Reported measurements

- TiO2 (P42/mnm, powder): Wavelength of the stronger sub-gap absorption band that dilute Rh doping (above 0.005 mol%) adds to rutile, assigned to an electron transition from the Rh3+ level to the conduction band: value (experimental) 445 nm
- AgCl (Fm-3m): Wavelength of the below-gap luminescence peak that appears in cooled AgCl doped with sulfur (about 1e-4 mole ratio of Ag2S) and grows with the amount of S; the purest crystals emit at 485 nm, so the emission lies at longer wavelength with S. The authors assign it to host defects that the S ions bring in (interstitial Ag ions or Cl vacancies), not to a level of S itself or to a change of the band gap: value (experimental) 520 nm